Another example is Mg3Sb1.1Bi0.9, with a band gap of around 0.24 eV.

What is the band gap of Mg2Ge0.4Si0.6? It is 0.75 eV.

Magnesium metasilicate (MgSiO3) has a band gap of 8.8 eV.

Another example is MgZn3Te4, with a band gap of about 2.4 eV.

For HgMg, the band gap is zero.

For barium magnesium fluoride, Eg = 9.5 eV.